What is the bandgap of KLaGeS₄? It is around 3.4 eV.

NaInS₂ has a bandgap of around 2.3 eV.

The bandgap is 2.12 eV in P₂Pd₃S₈, against 2.0 eV in La5Cu6.33O4S7.

Ce₂S₃ ($E_g$ = 2.0 eV) is a semiconductor.

BaCeCuS₃ possesses a bandgap of 1.8 eV.

Consider BiSCl, which has a bandgap of 1.89 eV.

ZrSnS₃ ($E_g$ = 1.16 eV) is a semiconductor.

PbGa₂S₄ ($E_g$ = 2.38 eV) is a semiconductor.

PbS ($E_g$ = 0.41 eV) is a narrow-gap material.